Band gap
- CeCrGe3: 0 eV
- Ce2C3: 0 eV
- CeSi2: 0 eV
- CeNi2Si2: 0 eV